AgAlGeSe4
Band gap: 2.02 eV

Na2ZnGe2Se6
Band gap: 2.36 eV

KLaGeS4
Band gap: 3.4 eV

GeS0.46Se0.54
Band gap: 1.36 eV